## GdB4 (P4/mbm)
Measured results
unit cell: a = 7.15 Å, c = 4.05 Å

## ErCuAl (P-62m, 296 K)
Measured results
unit cell: a = 6.98 Å, c = 4.02 Å

## K2NbO3F (I4/mmm)
Measured results
unit cell: a = 3.96 Å, c = 13.67 Å

## Ti2Co (Fd-3m)
Measured results
unit cell: a = 6.73 Å, 12.7 Å³ per atom

## CdHg2SeO6 (P-1)
Measured results
unit cell: 15.3 Å³ per atom

## UPH10C3NO6F (P21/c, 150 K)
Measured results
unit cell: 9.7 Å³ per atom

## GaCuSe2 (I-42d)
Measured results
unit cell: a = 5.61 Å

## H5NO5 (P21/c, 225 K)
Measured results
unit cell: 9.1 Å³ per atom

## LaNiO3 (R-3c)
Measured results
unit cell: a = 5.45 Å, c = 13.11 Å, 11.3 Å³ per atom

## C24H12N2S2 (P21/c, 293 K)
Measured results
unit cell: a = 14.87 Å, b = 7.53 Å, c = 16.99 Å

## ZnAs2O4 (P21/c)
Measured results
unit cell: 14.3 Å³ per atom

## AgYSiS4 (P21/c, 298 K)
Measured results
unit cell: b = 10.45 Å

## Ca3Si2O7 (P21/c)
Measured results
unit cell: 13.4 Å³ per atom

## Ba6Al4B14O33 (P-1, 290 K)
Measured results
unit cell: 12.4 Å³ per atom

## Sr0.94Fe4Sb12.08 (Im-3)
Measured results
unit cell: a = 9.18 Å

## CoGe (P213, powder, cubic B20 (FeSi type))
Measured results
unit cell: a = 4.63 Å